How wide is the band gap in Cu₃GdS₃? It's 1.62 eV.

Another example is BaFe₂S₃, with a band gap of 0.16 eV.

Take the band gap of Li₆PS₅Cl to be approximately 3.88 eV.

The band gap in PdPS amounts to 1.4 eV.

The valence and conduction bands of Y₄Si₃S₁₂ are separated by 2.5 eV.

FeAsS exhibits a band gap of around 0.78 eV.